For CuRh2S4, the band gap is zero.

B4Rh4Th is a metal ($E_g$ = 0 eV).